ZnPS3 is a wide-gap material. Its band gap is 3.4 eV.

Take the band gap of LiBa2GaS4 to be 3.54 eV.

The conduction band of GeS0.63Se0.37 lies about 1.42 eV above its valence band.

Y6Si2.5S14 possesses a band gap of 2.4 eV.